Reported measurements

CsPb2Br5 (I4/mcm, powder, diffuse reflectance onset) was studied experimentally, and its optical gap equals 3.8 eV. ScCuO2 (R-3m, 3-layer polytype, powder, UV-vis absorption spectra) was studied experimentally, and its optical gap equals 3.88 eV. As measured, V2O5 (Pmmn, film, orthorhombic layered, diffuse/total hemispherical reflectance, 300 K) is found to have an optical gap of 2.13 eV. FeCuO2 (R-3m, at an unstated temperature) was studied experimentally, and its optical gap equals 1.47 eV. Ti0.918Ta0.082O2 (I41/amd, film, UV-vis transmittance) was studied experimentally, and its optical gap equals 3.5 eV. Cs2InAgBr6 (Fm-3m, powder, diffuse reflectance) was studied experimentally, and its optical gap equals 2.36 eV. CuAuSe4 (P21/m, roughly, at room temperature, by diffuse reflectance) was studied experimentally, and its optical gap equals 0.52 eV. As measured, BaS2 (C2/c, give or take 0.1, taken as an indirect gap, at room temperature, from a Tauc plot of transmittance, on a polycrystalline film) is found to have an optical gap of 2.7 eV. In1.777Sn0.223O3 (Ia-3, doped, cubic bixbyite, optical transmittance, 300 K) was studied experimentally, and its optical gap equals 3.98 eV. Sr0.99Eu0.01Al2O4 (P21, host absorption edge in VUV luminescence excitation, 4 K) was studied experimentally, and its optical gap equals 6.6 eV. Al2.1Ga0.9Si0.00097N3 (P63mc, film, UV-visible absorption edge, 295 K) was studied experimentally, and its optical gap equals 5.1 eV. MgTa2O6 (P42/mnm, at an unstated temperature, from the absorption edge in transmission, on a single crystal) was studied experimentally, and its optical gap equals 4.28 eV.